It takes 2.25 eV to lift an electron across the gap of CuAlGeSe4.

Ga2Se1.2Te1.8 is a semiconductor with a gap of 1.3 eV.

Se (hexagonal) is known to have a gap of 1.8 eV.

Cu2GeS0.6Se2.4 is a semiconductor. Its gap is about 1.07 eV.